Table 1. Band gap of some solids
Material	$E_g$ (eV)
KAl0.33Te1.67O6	2.05
Nd2O3	4.6